Values from experiment

Measurements on CuC6O4N8H4 (P-1, 123 K) yield a unit cell of 10.96 Å³ per atom.